KTa0.5Nb0.5O3 possesses a band gap of 3.6 eV. How wide is the band gap in titanium(III) oxychloride? It's about 1.8 eV. The valence and conduction bands of RbPb2Nb3O10 are separated by about 2.6 eV. Cobalt gallate's band gap is 3.55 eV. Rhenium trioxide (ReO3) is metallic, so its band gap is 0 eV. It takes around 2.67 eV to lift an electron across the band gap of PbFe0.5Nb0.5O3. How wide is the band gap in K6Sb12O18(SbS3)2? It's 2.25 eV. Sodium molybdate (Na2MoO4) (Eg = 4.57 eV) is a wide-gap material. Neodymium hafnium oxide (Eg = 5.0 eV) is a wide-gap material. The band gap in Ca2GdSbO6 amounts to 4.7 eV.